Values from experiment

When FeCo3N (Pm-3m, 10 nm, for Co, 100 K) is measured, the ordered moment is 1.7 μB.
When EuFe2As2 (Fmmm, 122-type, low-temperature spin-density-wave state, for Eu, 2 K) is measured, the ordered moment is 7 μB.
Researchers measured AgCrS2 (Cm, powder, monoclinic, for Cr, 1.5 K) and found that its ordered moment is 2.7 μB.
When La2TiNiO6 (P21/c, powder, for Ni, 1.5 K) is measured, the ordered moment is 2 μB.
Researchers measured RbFeS2 (C2/c, for Fe) and found that its ordered moment is 1.8 μB.
When CeMnGe (P4/nmm, powder, for Mn, 2 K) is measured, the ordered moment is 3.1 μB.
Researchers measured FeH (P63/mmc, powder, for Fe) and found that its ordered moment is 2.2 μB.
Researchers measured CaFeO3 (P21/c, the larger of two sites' moments, by neutron diffraction, for Fe) and found that its ordered moment is 3.5 μB.
When MnCo2O4 (Fd-3m, for Mn) is measured, the ordered moment is 3.8 μB.
When Tb3Co3.25Al0.75 (Cmcm, for Co, 1.5 K) is measured, the ordered moment is 0.62 μB.
When Tb2Ir2O7 (Fd-3m, powder, cubic pyrochlore, for Ir, 1.5 K) is measured, the ordered moment is 0.56 μB.
When Yb3Pt4 (R-3, unsaturated, as the Néel temperature is 2.4 K, at 1.4 K, by neutron diffraction, on a powder, for Yb) is measured, the ordered moment is 0.81 μB.